Some typical values of the energy gap are 2.47 eV for Cs3Bi1.2Sb0.8Br9, 0.27 eV for Sr(ZnSb)2, 1.2 eV for diantimony triselenide (Sb2Se3) and 1.49 eV for Al0.8Ga0.2Sb.